Values from experiment

Measurements on Li4Ti5O12 (Fd-3m) yield a highest zone-centre phonon of 759 cm⁻¹.